LiGaSe₂ is a wide-gap material. Its band gap is around 3.57 eV. LiZnPS₄ is characterized by a band gap of 3.38 eV. The band gap of LiMgBi is around 0.4 eV. LiVCuO₄ has a band gap of approximately 2.15 eV. For LiMgVO₄, $E_g$ = 3.43 eV. LiLu(MoO₄)₂ is a wide-gap material with a band gap of 3.58 eV.